The band-gap energy is 0.99 eV for CuInS0.4Se1.6, 1.65 eV for Ba3In2O5Cu2S1.5Se0.5, 1.04 eV for K2Cu2Sn2Se6, 1.6 eV for Ga2.5As1.5Se1.5, 3.6 eV for Gd2SeO2 and 0 eV for CuRh2Se4.